Table 1. Forbidden gap of some solids
Material	Eg (eV)
BiB2O4F	4.43
AgIO4	1.69
Sr2ZnSn2OS6	3.52
ScV0.4P0.6O4	3.61